Band gap
- CsNiCl3: 3.51 eV
- NiAl: 0 eV